CeFe4P12's band gap is around 0.13 eV.

CeB2Rh2C has no band gap: it is a metal.